TlMg
Band gap: 0 eV

Mg3P2
Band gap: 1.6 eV

AgMg
Band gap: 0 eV

Li0.02Mg0.99Zr0.99N2
Band gap: 2.0 eV

LaMg0.6667Ta0.3333O3
Band gap: 4.6 eV

Ba1.9Eu0.1MgSi2O7
Band gap: 6.89 eV